RuGe has a bandgap of about 0.15 eV. The accepted value for the bandgap of RbGeCl3 is 3.9 eV. UGe2 is metallic, so its bandgap is 0 eV. For Cu0.88Ga0.815Ge0.17S2, the bandgap is approximately 2.15 eV.